The conduction band of cesium nonachlorodibismuthate (Cs₃Bi₂Cl₉) lies 3.28 eV above its valence band.

Bi2Te2.1Se0.9 possesses a band gap of about 0.33 eV.

Bismuth iron chromium oxide is a semiconductor whose band gap is 1.5 eV.

The conduction band of bismuth tantalate lies 2.7 eV above its valence band.

The band gap of NaBiMoWO₈ is around 3.24 eV.

TlBiP₂Se₆ possesses a band gap of around 1.23 eV.

Consider Bi₃SbO₇, which has a band gap of around 2.71 eV.

BiB₂O₄F is a wide-gap material. Its band gap is 4.43 eV.

For Bi₃In₅, the band gap is zero.

Consider Bi1.1Sb0.9Te2S, which has a band gap of 0.36 eV.